ZrMo2 has a band gap of 0 eV. It is a metal.

Mo6S8 is metallic, so its band gap is 0 eV.

What is the band gap of TmMo6Se8? It has none, as it is a metal.

MoRuP has no band gap: it is a metal.

Take the band gap of Sr2CaMoO6 to be around 2.7 eV.

Fe2Mo3O8 is a semiconductor. Its band gap is around 1.0 eV.